Ag5Cd8 has no energy gap: it is a metal.

K2Cd(SeO3)2 is a wide-gap material. Its energy gap is about 4.77 eV.